CoIn8Y2 has no bandgap: it is a metal. With a bandgap of about 1.4 eV, La2Co2Se2O3 is a semiconductor. CoAl is metallic, so its bandgap is 0 eV. CoNb3S6 has a bandgap of 0 eV. It is a metal. Co(SiP)3 has a bandgap of around 1.46 eV. What is the bandgap of CoGeTe? It is about 0.6 eV.